Rubidium germanium trichloride exhibits a band gap of about 3.9 eV.

How wide is the band gap in CuAlBr₂Cl₂? It's around 4.39 eV.

The accepted value for the band gap of nickel dichloride (NiCl₂) is 4.7 eV.

The valence and conduction bands of cesium hafnium chloride are separated by around 5.6 eV.

Another example is Hg₃AsS₄Cl, with a band gap of about 2.41 eV.

Yttrium sesquichloride exhibits a band gap of about 1.14 eV.

For CsTl0.9Cl3, E_g = 2.5 eV.

With a band gap of around 2.01 eV, Ag₆PS₅Cl is a semiconductor.

Cs2SnBr4.25Cl1.75 (E_g = 3.33 eV) is a wide-gap material.

With a band gap of approximately 2.2 eV, Al₂Ag₂Bi₂S₃Cl₈ is a semiconductor.